Table 3. Band gap of some solids
Material	E_g (eV)
LaRh₂As₂	0
CeRhSn	0
CeRh₃	0
RhSeCl	1.4